Cs2AgTlCl6 exhibits an energy gap of 1.96 eV. Cd3PCl3 is known to have an energy gap of 2.7 eV. PbBiO2Cl is known to have an energy gap of around 2.55 eV. RbZn2BO3Cl2's energy gap is 6.26 eV. TlCl's energy gap is about 3.2 eV. For Gd3WO6Cl3, the energy gap is about 3.65 eV. Te3Cl2 is a semiconductor. Its energy gap is 1.52 eV. C8H6Cl2N2 has a wider energy gap (3.8 eV) than AgCl (3.2 eV). Rb2CuCl2Br2 is characterized by an energy gap of 1.88 eV.